Ba₂ZnTeO₆ exhibits a forbidden gap of 3.52 eV. Ba2As2S4.8Se0.2 exhibits a forbidden gap of 1.92 eV. Ba₂ZnCu₂(SeO)₂ has a 2.22 eV forbidden gap. The forbidden gap in Ba₂YTaO₆ amounts to 4.6 eV. For Cu₂BaSnSe₂S₂, the forbidden gap is 1.63 eV. The accepted value for the forbidden gap of Ba0.4Sr0.6Nb2O6 is about 3.35 eV.